Ca4Bi6O13 has a 2.82 eV band gap. Ca3AlSb3 is a semiconductor. Its band gap is around 0.65 eV. CaSnN2 ($E_g$ = 2.3 eV) is a semiconductor. CaAs3 has a 0.17 eV band gap.